Cs₂Sn₂IBr₅ is a semiconductor with an energy gap of around 1.71 eV.

PbSbO₂I is characterized by an energy gap of 2.48 eV.

For Cu₂I₂Se₆, the energy gap is approximately 1.95 eV.

$E_g$(BiI) = 0.14 eV.

Bi₄Br₃IO₄ is a semiconductor. Its energy gap is 2.02 eV.

It takes around 1.35 eV to lift an electron across the energy gap of HoMnO₃.

HoNi0.92Sb's energy gap is about 0.15 eV.

Cu₃HoS₃ has a 1.65 eV energy gap.

The energy gap of Ho₂S₃ is about 2.58 eV.

HoNbO₄ has an energy gap of about 4.93 eV.